CrPS4 (C2)
Band gap: 2.0 eV

PbS0.5Se0.5
Band gap: 0.33 eV

NaInS2
Band gap: 2.3 eV

EuScCuS3
Band gap: 1.63 eV

LiZnPS4
Band gap: 3.38 eV

CdGaInS4
Band gap: 2.58 eV